The band gap in H2 amounts to 15.0 eV.

Take the band gap of Cs4HgSe4HO0.5 to be about 1.7 eV.

Another example is C26H16, with a band gap of 1.4 eV.

It takes 4.91 eV to lift an electron across the band gap of rubidium hydride.

Consider C28H20F4N6, which has a band gap of about 0.81 eV.

C24H56BiI9N4 and BaTeH2(OF2)2 have band gaps of 1.58 and 5.9 eV, respectively.

(NH4)2PtI6 is a semiconductor. Its band gap is 1.36 eV.

C4H10N2O4 is characterized by a band gap of around 5.1 eV.

K3GeS3(OH)(H2O) is characterized by a band gap of approximately 3.7 eV.